Table 1. Gap of some solids
Material	E_g (eV)
Bi0.6Sb1.4Te3	0.18
Hg3Bi2S2Cl8	3.26
CuBiS2	1.65
Ba2FeBiS5	1.28
PtBiTe	0
PbBi2O6	1.92
NaBiMoWO8	3.24
LiMgBi	0.4
Cs3Bi0.4Sb1.6Br9	2.47
Cs3Bi2I6Br3	2.05